CeAl2 has no energy gap: it is a metal.

CeIr3 has no energy gap: it is a metal.

CeB2Rh2C has an energy gap of 0 eV. It is a metal.

BaCeCuS3 exhibits an energy gap of 1.8 eV.

Ce is a metal, with no energy gap.

Ce2Rh3Si5 has no energy gap: it is a metal.

For Ce6Si4S17, E_g = 2.56 eV.

How wide is the energy gap in CaCe2S4? It's about 2.15 eV.

CeSn3 is a metal, with no energy gap.

Take the energy gap of Cs2NaY0.997Ce0.003Br6 to be approximately 6.16 eV.